What is the bandgap of K2Ag2SnS4? It is 2.66 eV.

CrTa3S6 is a metallic conductor, and has no bandgap.

The bandgap of K3Sm(AsS4)2 is about 2.2 eV.

TlV6S8 is a metal (Eg = 0 eV).